What is the band gap of Sr2F2Bi0.667S2? It is around 1.85 eV.

HfS1.81Te0.19 is known to have a band gap of around 0.88 eV.

Sn2SbS1.5Se0.5I3 is known to have a band gap of approximately 1.55 eV.

Pb₂GeS₄'s band gap is around 2.29 eV.

GdScS₃ has a 2.1 eV band gap.

What is the band gap of Ce₂SiS₅? It is about 2.34 eV.

Cu₃YS₃ and Ho₃GaS₆ have band gaps of 1.78 and 3.03 eV, respectively.

Sr₂Sb₂S₃O₂ possesses a band gap of around 2.44 eV.

For Pb₁₀Ag₃Sb₁₁S₂₈, the band gap is 1.39 eV.